Q: What unit cell has been measured for InP (F-43m, nanostructure)?
A: a = 5.88 Å.

Task: give the experimental result for Sm3NiGaS7 (P63, powder).
Answer: unit cell a = 9.68 Å

Task: give the experimental result for Cs3Nb2Se11 (P21/c, 296 K).
Answer: unit cell 33.03 Å³ per atom

Q: What unit cell has been measured for HgBr2 (Cmc21)?
A: a = 4.67 Å, b = 6.85 Å, c = 12.45 Å, 33.19 Å³ per atom.

Task: give the experimental result for InMnO3 (P63cm, hexagonal manganite, 296 K).
Answer: unit cell a = 5.891 Å, c = 11.482 Å

Task: give the experimental result for CdS (F-43m).
Answer: unit cell a = 5.835 Å

Task: give the experimental result for Li(CoO2)2 (P2/m, powder).
Answer: unit cell a = 4.865 Å, b = 2.809 Å, c = 5.063 Å

Task: give the experimental result for NaBrO3 (P213).
Answer: unit cell a = 6.707 Å, 15.09 Å³ per atom

Task: give the experimental result for GdSb (Fm-3m).
Answer: unit cell a = 6.217 Å, 30.04 Å³ per atom

Q: What unit cell has been measured for Cr2Si2Te6 (R-3, powder, trigonal layered van der Waals, hexagonal setting, 300 K)?
A: a = 6.761 Å, c = 20.665 Å.

Task: give the experimental result for CoSn2 (I4/mcm, 300 K).
Answer: unit cell a = 6.364 Å, c = 5.452 Å

Q: What unit cell has been measured for Na0.1K0.9AsS2 (Cc, 293 K)?
A: a = 7.506 Å, b = 9.987 Å, c = 11.908 Å.

Q: What unit cell has been measured for InC8NO8 (Pbcn, 100 K)?
A: a = 9.601 Å, b = 9.034 Å, c = 11.178 Å, 13.47 Å³ per atom.

Q: What unit cell has been measured for CoSi (P213, powder, B20 cubic, 300 K)?
A: a = 4.445 Å.

Q: What unit cell has been measured for Na4GeO4 (P-1)?
A: a = 5.688 Å, b = 5.701 Å, c = 8.583 Å.

Q: What unit cell has been measured for KHgAs (P63/mmc)?
A: a = 4.506 Å, c = 9.976 Å, 29.24 Å³ per atom.

Q: What unit cell has been measured for InFe2CuSe4 (I-42m, powder)?
A: a = 5.769 Å, c = 11.495 Å.

Q: What unit cell has been measured for Yb11U4S22 (C2/m)?
A: 22.48 Å³ per atom.

Task: give the experimental result for C6H6DyNO8 (P-1, 298 K).
Answer: unit cell 10.18 Å³ per atom

Task: give the experimental result for CsMgCl3 (P63/mmc).
Answer: unit cell a = 7.26 Å, c = 6.18 Å

Task: give the experimental result for RbMnF4 (P21/c, 293 K).
Answer: unit cell 15.33 Å³ per atom

Q: What unit cell has been measured for C5H5S3 (P212121, 293 K)?
A: a = 9.142 Å, b = 11.05 Å, c = 13.784 Å, 13.39 Å³ per atom.

Q: What unit cell has been measured for CeRuSiH (P4/nmm)?
A: a = 4.18 Å, c = 7.512 Å.

Task: give the experimental result for LaP (Fm-3m).
Answer: unit cell a = 6.025 Å

Task: give the experimental result for ErBi (Fm-3m).
Answer: unit cell a = 6.186 Å, 29.59 Å³ per atom

Q: What unit cell has been measured for BiCuSO (P4/nmm, powder)?
A: a = 3.867 Å, c = 8.546 Å.

Task: give the experimental result for TbBiPt (F-43m, powder).
Answer: unit cell a = 6.665 Å

Task: give the experimental result for Y0.9Gd0.1Fe2H3.35 (C2/m, powder, M1, monoclinic distorted C15 hydride, 300 K).
Answer: unit cell a = 9.527 Å, b = 5.662 Å, c = 5.519 Å

Task: give the experimental result for SnSe (Pnma, orthorhombic layered Pnma).
Answer: unit cell c = 4.45 Å

Q: What unit cell has been measured for LiH4C4IO5 (P21/c, 295 K)?
A: 12.97 Å³ per atom.

Q: What unit cell has been measured for GaFe2Ni (Fm-3m)?
A: a = 5.78 Å, 12.07 Å³ per atom.

Task: give the experimental result for TlBiSeS (R-3m).
Answer: unit cell a = 4.173 Å, c = 22.212 Å